Copper cobaltite (Eg = 1.38 eV) is a semiconductor.

For CaCuO2, the band gap is 1.5 eV.

Cu3Al2 is a metallic conductor, and has no band gap.

CuRh2S4 is a metal, with no band gap.

The band gap of CsHfCuS3 is approximately 1.7 eV.

Copper cadmium tin selenide has a band gap of 0.94 eV.

KZrCuS3 has a band gap of 1.4 eV.

RbCuZrSe3 is a semiconductor with a band gap of about 0.95 eV.

For Cu2ZnGeS4 (orthorhombic), the band gap is 2.1 eV.

Copper antimony diselenide (CuSbSe2) (Eg = 1.1 eV) is a semiconductor.